Measured properties

compound	value (experimental) [Te fraction x in WTe2xS2(1-x)]
WTe2 (Pmn21, nanostructure, 1 layer): Approximate phase boundary in monolayer WTe2 alloyed with S: the metallic 1T' structure of WTe2 is kept above this Te fraction (seen at x = 1, 0.64 and 0.52, so up to 48% of the Te replaced by S), while sheets with x = 0.35 or less take the semiconducting 1H structure	0.5